K0.8Fe1.6Se2 is a semiconductor with an energy gap of around 0.5 eV. In1.2Ga0.8HgSe4 is a semiconductor whose energy gap is 1.79 eV.